| Material | $E_g$ (eV) |
|---|---|
| LaPdBi | 0.05 |
| Bi2Pb | 0 |
| BaZnBi2 | 0 |
| BiCuSeO | 0.8 |